What is the band gap of NbS3 (P21/m)? It is 0.38 eV.

For ZnGa6Pb5S15, Eg = 2.32 eV.

What is the band gap of KAg2PS4? It is 2.92 eV.

Nd2SO2's band gap is around 4.28 eV.

The valence and conduction bands of CdCr2S4 are separated by about 1.6 eV.

Going from ZrS2 to KYbSiS4, the band gap rises from 1.68 eV to 2.34 eV.

The band gap in Hg3AsS4Cl amounts to 2.41 eV.

Ga2Sn2S5 is a semiconductor whose band gap is 2.14 eV.

The valence and conduction bands of HgTlS2 are separated by approximately 1.28 eV.